- BaTiO3 (R3m): Critical fraction x of Ba replaced by Ca in Ba1-xCaxTiO3 above which the ferroelectric rhombohedral (R3m) phase is no longer the ground state: the measured orthorhombic-rhombohedral transition temperature falls with x and extrapolates to 0 K here (square-root fit): value (measured) 0.18 Ca fraction x on the Ba site